Table 4. Band gap of some solids
Material	Eg (eV)
lithium gallium diselenide	3.57
Tl2Sn(AsSe3)2	1.08
La2PbSe4	1.26
hafnium(IV) selenide (HfSe2)	1.13
Cs2MnP2Se6	2.19
Cu1.93Zn0.98Si1.03Se4	2.22
RbTb2CuSe4	1.62
Zn4B6O12Se	4.42
Zn0.11Cd0.89Se	1.82
tantalum triselenide (TaSe3)	0